K₃Cu₃Th₂S₇ is known to have a band gap of approximately 2.49 eV.

Going from K0.3MoO3 to KPb₂Br₅, the band gap rises from 0.15 eV to 4.12 eV.

Potassium tetrachloropalladate (K₂PdCl₄) is known to have a band gap of about 1.83 eV.

What is the band gap of Be₅Ir? It has none, as it is a metal.

Consider TiIrSb, which has a band gap of 2.4 eV.

CeIrGe₃ is a metallic conductor, and has no band gap.

B₂Ir₃La is a metal (E_g = 0 eV).

Ir₃La is metallic, so its band gap is 0 eV.

What is the band gap of Zr₂Ir? It has none, as it is a metal.